| Crystal | Band gap (eV) |
|---|---|
| TiRh | 0 |
| GeRh | 0 |
| CrAsRh | 0 |
| Rh2O3 (I) | 1.4 |
| URh2Ge2 | 0 |
| RhZr | 0 |
| Rh4Sc5Si10 | 0 |
| LaRhO3 | 1.6 |
| Rh3Bi14 | 0 |
| RhMo | 0 |